With a band gap of approximately 1.56 eV, PrLuSe₃ is a semiconductor.

The band gap in lutetium gallium garnet (Lu₃Ga₅O₁₂) amounts to 5.53 eV.

LuGa₅Co is a metallic conductor, and has no band gap.

LuPd₃ has no band gap: it is a metal.

What is the band gap of LuB₂Ru₃? It has none, as it is a metal.

Lu0.5Tm0.5VO4 is a wide-gap material. Its band gap is around 3.66 eV.